Consider Bi₂S₃, which has a band gap of 1.3 eV.

BiMnO₃ (Eg = 0.9 eV) is a semiconductor.

BiI0.3Br0.7 possesses a band gap of approximately 0.2 eV.

The valence and conduction bands of Ge₃Bi₂Te₆ are separated by about 0.24 eV.